Laboratory data

- KOsO3 (Pm-3m, 300 K): unit cell (experimental) a = 3.896 Å
- YNi (Pnma): unit cell (experimental) c = 5.51 Å
- NiTeO4 (P21/c, powder): unit cell (experimental) a = 5.547 Å
- C42H28 (P21/c, 173 K): unit cell (experimental) a = 8.74 Å, b = 10.125 Å, c = 15.635 Å
- Sr2FeTaO6 (P21/c): unit cell (experimental) b = 5.634 Å
- V4O7 (P-1): unit cell (experimental) a = 5.504 Å
- Na2MoH4O6 (Pbca, 295 K): unit cell (experimental) a = 8.483 Å, b = 10.566 Å, c = 13.832 Å, 11.92 Å³ per atom
- KSb4F13 (I4/m): unit cell (experimental) a = 9.636 Å, c = 6.365 Å, 16.42 Å³ per atom
- YH9C4N2O8 (Pca21, 290 K): unit cell (experimental) a = 18.298 Å, b = 6.581 Å, c = 7.584 Å, 9.51 Å³ per atom
- BaNa2Si2O6 (P21): unit cell (experimental) 14.02 Å³ per atom
- Ag1.046Pd2.954 (Fm-3m): unit cell (experimental) a = 3.936 Å
- Al1.996Fe0.004SiO5 (Pnnm, 300 K): unit cell (experimental) a = 7.794 Å, b = 7.898 Å, c = 5.554 Å
- TaNbC2 (Fm-3m): unit cell (experimental) a = 4.447 Å
- Zr0.2518Hf0.7482SiO4 (I41/amd): unit cell (experimental) a = 6.572 Å, c = 5.963 Å
- MnBi0.61Sb1.39Te4 (R-3m): unit cell (experimental) a = 4.274 Å, c = 40.918 Å
- Os4Sn17 (Pbcm): unit cell (experimental) a = 6.949 Å, b = 14.281 Å, c = 19.211 Å
- CoHg2Sb2H24C6S6N6 (C2/c, 296 K): unit cell (experimental) 11.66 Å³ per atom
- Ti0.9Fe1.1O3 (R-3): unit cell (experimental) a = 5.083 Å, c = 14.033 Å
- HoNi2B2C (I4/mmm, 295 K): unit cell (experimental) a = 3.511 Å, c = 10.513 Å
- Li0.03Ni0.97O (Fm-3m): unit cell (experimental) a = 4.176 Å
- SbIO2F8 (P21/c): unit cell (experimental) 14.60 Å³ per atom
- C10H14FeN4O12 (P-1, 292 K): unit cell (experimental) a = 5.036 Å, b = 9.626 Å, c = 8.128 Å
- InSb (F-43m): unit cell (experimental) a = 6.487 Å
- Zn0.75Mn2.25O4 (I41/amd, 300 K): unit cell (experimental) a = 5.72 Å, c = 9.286 Å
- Li2Se (Fm-3m, 295 K): unit cell (experimental) a = 6.017 Å
- C14H16N14Zn (C2/m, 293 K): unit cell (experimental) 10.85 Å³ per atom
- EuSmCuSe3 (Pnma, powder): unit cell (experimental) a = 10.763 Å, b = 4.114 Å, c = 13.386 Å
- Pb0.75Sn0.25Te (Fm-3m): unit cell (experimental) a = 6.399 Å
- Sc2C (R-3m, powder, 295 K): unit cell (experimental) a = 3.337 Å, c = 16.346 Å
- SrMn2As2 (P-3m1, powder, trigonal CaAl2Si2-type, hexagonal setting, 300 K): unit cell (experimental) a = 4.296 Å, c = 7.3 Å
- HfCu2Te3 (C2/m): unit cell (experimental) a = 20.188 Å, b = 4.054 Å, c = 7.216 Å
- Rh3Pb2Se2 (R-3m, 293 K): unit cell (experimental) c = 14.434 Å